Lutetium sulfide (Lu2S3)'s gap is around 3.18 eV. Titanium trisulfide (TiS3) has a 1.07 eV gap. For Ti5S, the gap is zero. Cs(SbS2)2's gap is around 2.05 eV.